formula & method & value [GPa] \\
\hline
VSe2 (P-3m1, powder, 1T trigonal to monoclinic C2/m 3x1x1 superstructure, 300 K): trigonal P-3m1 to monoclinic C2/m superstructure, on compression & experiment & 15.5 \\
BiMnO3 (P21/c, orthorhombic perovskite): P21/c to Pnma & experiment & 6 \\
MgGeO3 (R-3): Bulk modulus of the MgO6 octahedron in ilmenite-type MgGeO3 under hydrostatic pressure (not uniaxial stress), -V dP/dV of the octahedron's volume; the octahedron shrinks on compression, and a smaller value means it shrinks faster & experiment & 139 \\
Mg (P63/mmc, powder, 300 K): Pressure at which bcc Mg first appears from hcp Mg on compression at room temperature (±2 GPa); the two phases coexist up to 58 GPa in this run & experiment & 50 \\